Another example is Cu0.635Ga0.62Ge0.375S2, with an energy gap of 2.29 eV. GdScS3 is a semiconductor. Its energy gap is 2.1 eV. Consider LaBS3, which has an energy gap of 3.18 eV. How wide is the energy gap in BaSn2S5? It's 2.35 eV.